Consider KZn2BO3Cl2, which has a band gap of around 6.39 eV. Rb2TeCl6's band gap is around 2.38 eV. Consider KPb2Cl5, which has a band gap of 4.79 eV. CrCl3 possesses a band gap of 3.0 eV.